Experimental results

Experiment gives Ti0.27V0.73C (Fm-3m, load 0.006 N) a nanoindentation hardness of 32.1 GPa.
Experiments find that FeNi (Fm-3m) has a nanoindentation hardness of 1.96 GPa.
Experiments find that TiB2 (P6/mmm, polycrystal, 98% dense) has a nanoindentation hardness of 34 GPa.
Experiments find that In0.96Ag3.04 (P63/mmc, load 0.02 N, 303 K) has a nanoindentation hardness of 1.78 GPa.
Experiment gives Ti0.81W0.19C (Fm-3m, load 0.006 N) a nanoindentation hardness of 32.1 GPa.
Experiment gives BP (F-43m, polycrystal, load 0.5 N) a nanoindentation hardness of 26 GPa.
Experiment gives Ti0.5Mo0.5N0.77 (Fm-3m) a nanoindentation hardness of 31.4 GPa.
Experiments find that YMnO3 (P63cm) has a nanoindentation hardness of 11.29 GPa.